LiNbO3 exhibits a band gap of 4.0 eV.

For Li0.016Ni0.984O, Eg = 3.85 eV.